Ba2ZnS3
Gap: 3.18 eV

Ba3Zn6(TeO6)(Si2O7)2
Gap: 4.4 eV

Cu2BaGeS4
Gap: 2.49 eV

BaNb2P2O11
Gap: 3.55 eV